Laboratory data

Experiment gives CeRu2Si2 (I4/mmm) a unit cell of a = 4.19 Å, c = 9.78 Å. Experiments find that K2B2S7 (C2/c) has a unit cell of 22.50 Å³ per atom. Experiment gives Li2BeSiO4 (Pc) a unit cell of a = 4.702 Å. Experiment gives Fe1.01Te0.54Se0.46 (P4/nmm) a unit cell of a = 3.798 Å, c = 6.05 Å. Experiments find that Fe0.62Co0.38 (Im-3m) has a unit cell of a = 2.849 Å. Experiments find that ZnTeO3 (Pbca) has a unit cell of a = 6.38 Å, b = 12.32 Å, c = 7.36 Å, 14.46 Å³ per atom. Experiments find that K4GeO4 (P-1) has a unit cell of 18.37 Å³ per atom. Experiments find that KB6H2OF6 (P21/c, 110 K) has a unit cell of 11.50 Å³ per atom. Experiment gives GdZnPO (R-3m, 300 K) a unit cell of a = 3.918 Å, c = 30.531 Å. Experiment gives HfVGe (I4/mmm) a unit cell of a = 3.72 Å. Experiment gives TiS (R-3m) a unit cell of a = 3.417 Å, c = 26.455 Å, 14.86 Å³ per atom. Experiment gives MnC6IN4O (Pnma, 300 K) a unit cell of a = 12.712 Å, b = 7.627 Å, c = 9.996 Å, 18.64 Å³ per atom. Experiments find that C6H12O4S (P21, 273 K) has a unit cell of 8.27 Å³ per atom. Experiments find that PrRhZn (Pnma) has a unit cell of a = 7.277 Å, b = 4.019 Å, c = 16.353 Å. Experiment gives BePbF4 (Pnma) a unit cell of a = 8.435 Å, b = 5.341 Å, c = 6.875 Å, 12.91 Å³ per atom. Experiments find that Cu6.1Sn0.93Fe0.23Mo0.99S7.72 (F-43m) has a unit cell of a = 10.82 Å.